Experimental results

compound, source, value [fraction of Cr ions]
"LiNbO3 (R3c, powder): Fraction of the Cr3+ dopant ions that sit on Nb sites (the other 0.64 sit on Li sites) in near-stoichiometric sol-gel LiNbO3 with 0.1% Cr, from a two-site fit of the photoexcitation spectrum", measured, 0.36